Some typical values of the forbidden gap are 0 eV for GaHf2, 0 eV for Hf0.75Nb0.25, 3.5 eV for hafnium nitride chloride (HfNCl), 1.73 eV for HfS1.66Se0.34, 0 eV for HfV2, 0 eV for HfOs2, 1.35 eV for HfS0.51Se1.49, 0 eV for HfOsP, 1.88 eV for Ba4Hf1.056Zr2.944S12 and 1.96 eV for hafnium(IV) sulfide.